Pb₂Nb₂Se₄O₁₅
Band gap: 3.15 eV

copper tantalum selenide
Band gap: 2.35 eV

TlInGe₂Se₆
Band gap: 2.38 eV

Cu2.09Zn1.06Ge0.95Se4
Band gap: 1.31 eV

scandium sesquiselenide (Sc₂Se₃)
Band gap: 2.13 eV

silver indium diselenide
Band gap: 1.23 eV

HoMo₆Se₈
Band gap: 0 eV

Ga0.997B0.003Se
Band gap: 1.96 eV

LaS0.513Se0.487F
Band gap: 2.35 eV

Sn₄Se₃S
Band gap: 0.94 eV